It takes around 2.09 eV to lift an electron across the band gap of tetraboron carbide. The band gap in C₂₄H₅₆BiI₉N₄ amounts to around 1.58 eV. Chromium aluminium carbide (Cr₂AlC) has a band gap of 0 eV. It is a metal. Ti₃GeC₂ has no band gap: it is a metal.